ThO2 is an insulator whose band gap is 5.75 eV.

$E_g$(CrOCl) = 2.8 eV.

With a band gap of 4.0 eV, TbTaO4 is a wide-gap material.

LaOCuSe is characterized by a band gap of approximately 2.8 eV.